Experimental results

| composition | unit cell, experimental |
|---|---|
| UGa5Ir (P4/mmm) | a = 4.317 Å, c = 6.745 Å, 17.96 Å³ per atom |
| Cs3TaS4 (Pnma, 153 K) | a = 9.921 Å, b = 11.507 Å, c = 9.941 Å, 35.46 Å³ per atom |
| Sn0.85Co0.15O2 (P42/mnm, nanostructure) | a = 4.742 Å, c = 3.186 Å |
| Ni21B6Sb2 (Fm-3m) | a = 10.585 Å, 10.22 Å³ per atom |
| Mg2ZnCoO4 (Fm-3m) | a = 4.243 Å |
| LiFeO2 (Fm-3m) | a = 4.159 Å |
| Sb2Te2Se (R-3m) | a = 4.185 Å, c = 29.924 Å |
| C7H7NO5U (P-1, 100 K) | 10.60 Å³ per atom |
| Fe3O4 (Fd-3m, 14 K) | a = 8.381 Å, 10.51 Å³ per atom |
| SrAl4Ir2 (P4/ncc) | a = 7.961 Å, c = 7.716 Å |
| CeNiAsO (P4/nmm, powder) | a = 4.077 Å, c = 8.101 Å |
| GdBiPt (F-43m) | a = 6.68 Å |